E_g(Ca2GdSbO6) = 4.7 eV.

Cs3Bi1.2Sb0.8Br9 exhibits an energy gap of 2.47 eV.

LaCuSb2 is metallic, so its energy gap is 0 eV.

It takes 1.7 eV to lift an electron across the energy gap of SbSeI.

Going from Bi1.1Sb0.9Te2S to Ti0.95Sb0.05O2, the energy gap rises from 0.36 eV to 3.1 eV.

With an energy gap of 0.7 eV, Sr3AlSb3 is a semiconductor.

KV3Sb5 is a metal (E_g = 0 eV).

CoSbS has an energy gap of approximately 0.69 eV.

How wide is the energy gap in Dy4GaSbS9? It's around 2.58 eV.